Reported measurements

CuPd (Pm-3m, polycrystal): Approximate solubility limit of Sn in ordered B2 (CsCl-type) CuPd at 500 °C, as a share of all atoms, for the B2 phase with 43 at.% Pd and 55 at.% Cu in equilibrium with the fcc solid solution by measurement -> value 2 at.% Sn
Cu2Sb (P4/nmm, 533 K): Approximate solid solubility limit of Sn in Cu2Sb at 260 °C (the most Sn the phase dissolves at equilibrium, in atomic percent), from the measured Sn-Sb-Cu isothermal section by measurement -> value 6.2 at.% Sn